La4Re6O19 is a metallic conductor, and has no band gap. The band gap of Re is 0 eV, as it is metallic. TaReSi has no band gap: it is a metal. What is the band gap of NbRe? It has none, as it is a metal. SrRbFe4As4 is a metal, with no band gap. RbSb is a semiconductor whose band gap is 0.88 eV. The accepted value for the band gap of RbI is 6.1 eV. RbHfCuS3 is a semiconductor whose band gap is 1.7 eV. What is the band gap of RbCuZrS3? It is 1.44 eV. The conduction band of Rb2TiCu2S4 lies around 2.19 eV above its valence band.